RuSe2 is a semiconductor with a band gap of around 0.9 eV. ZnAl2Se4 is a wide-gap material with a band gap of around 3.5 eV. For Cs4GeP4Se12, E_g = 2.0 eV. E_g(InSe) = 1.25 eV. CuInSe2 is a semiconductor whose band gap is about 1.02 eV. CuBi(PSe3)2 is a semiconductor whose band gap is 1.2 eV. GeSe2 is a semiconductor whose band gap is 2.5 eV. E_g(BaHgSe2) = 1.56 eV. PbVO2(SeO3)F is known to have a band gap of around 2.69 eV. BaFe1.79Se3 (E_g = 0.3 eV) is a narrow-gap material.